What is the bandgap of Sr0.5Rb0.5BiO3? It has none, as it is a metal.

$E_g$(Te2P2O9) = 4.3 eV.